Table 9. Band gap of some solids
Material	Eg (eV)
CrAsRh	0
chromium niobate (CrNbO4)	2.39